Experimental results

As (Cmce, orthorhombic black-phosphorus type, along c, 90 K) | lab-measured | hole mass 0.4 m_e
YNiBi (F-43m, powder, 300 K) | lab-measured | hole mass 0.4 m_e
CoSb3 (Im-3) | lab-measured | hole mass 0.095 m_e